Ge0.969Ga0.026Mo0.005O2 has a bandgap of around 4.6 eV.

The bandgap of V11Ge8 is 0 eV, as it is metallic.